In the laboratory, ZnIn2Se3.2Te0.8 (I-42m, film, optical absorption, 295 K) shows a band gap of 1.7 eV. In the laboratory, LaCuSO (P4/nmm, film, free-exciton photoluminescence peak (exciton bound by about 50 meV), 300 K) shows a band gap of 3.2 eV. According to lab measurements, CuGa0.21In0.79Se2 (I-42d, absorption edge from reflectance and transmittance) has a band gap of 1.1 eV. In the laboratory, AlN (P63mc, film, 200 nm, spectroscopic ellipsometry, in the basal plane) shows a band gap of 6.2 eV. In the laboratory, Fe2O3 (R-3c, corundum, photoemission spectroscopy (quoted)) shows a band gap of 2.5 eV. According to lab measurements, Sr2InO3CuS (P4/nmm, powder, diffuse reflectance) has a band gap of 2.3 eV. In the laboratory, Sr2TiO4 (I4/mmm, powder, K2MgF4-type layered perovskite, diffuse reflectance spectroscopy) shows a band gap of 3.5 eV. In the laboratory, In0.525Ga0.475As (F-43m, film, zinc blende, tetragonally strained, optical absorption, 4 K) shows a band gap of 0.8 eV. In the laboratory, Ti0.963Zr0.037O2 (I41/amd, nanostructure, diffuse reflectance) shows a band gap of 3.3 eV. In the laboratory, Ge0.94Sn0.06 (Fd-3m, diamond cubic alloy, photoluminescence, 79 K) shows a band gap of 0.7 eV. According to lab measurements, Li5GaSe4 (P21/m, powder, monoclinic Li5GaS4-type, diffuse reflectance spectroscopy) has a band gap of 3.2 eV. According to lab measurements, Bi2S3 (Pnma, powder, diffuse reflectance) has a band gap of 1.3 eV. According to lab measurements, Ta2NiS5 (Cmcm, electronic Raman scattering, 15 K) has a band gap of 0.3 eV. According to lab measurements, Pb3O4 (P42/mbc, film, diffuse reflectance) has a band gap of 2.1 eV. According to lab measurements, Ne (Fm-3m, exciton series limit in absorption and reflection) has a band gap of 21.7 eV. According to lab measurements, CsYCdSe3 (Cmcm, (010) face, single-crystal optical absorption) has a band gap of 2.6 eV. According to lab measurements, CuAl0.25Ga0.75Te2 (I-42d) has a band gap of 1.3 eV. In the laboratory, Cu0.78In0.32Ga0.68Se2 (I-42d, chalcopyrite, external quantum efficiency) shows a band gap of 1.4 eV. In the laboratory, GeS0.06Se0.94 (Pnma, diffuse reflectance) shows a band gap of 1.2 eV. According to lab measurements, KB3P2S10 (I41/a, powder, UV-vis-NIR diffuse reflectance) has a band gap of 3.5 eV. According to lab measurements, Sn0.93Cu0.07O2 (P42/mnm, film, optical transmission) has a band gap of 3.9 eV. In the laboratory, BaSF (C2/m, optical reflectance) shows a band gap of 2.7 eV. According to lab measurements, Cs2AgBiBr6 (Fm-3m, film, cubic elpasolite (double perovskite), UV-vis transmittance and reflectance, 300 K) has a band gap of 2.2 eV. According to lab measurements, K0.8Ti1.73Li0.27O4 (Cmcm, powder, lepidocrocite-type layered titanate, UV-vis diffuse reflectance) has a band gap of 3.8 eV.